[experimental] GaP (F-43m, film): Sb fraction x on the P site of GaP1-xSbx at which the band gap changes from indirect (lower x) to direct (higher x): value = 0.32 1